Experimental results

composition & method & unit cell \\
\hline
NaBC4O8 (Cmcm, 295 K) & experiment & a = 8.13 Å, b = 10.34 Å, c = 7.82 Å, 11.7 Å³ per atom \\
Ca4MgB4H6C2O18 (C2/m) & experiment & 9.3 Å³ per atom \\
LuMn6Ga0.7Ge5.3 (P6/mmm) & experiment & a = 5.18 Å, c = 8.14 Å \\
Er2NiAs2 (P63/mmc, powder) & experiment & a = 4.08 Å, c = 13.72 Å \\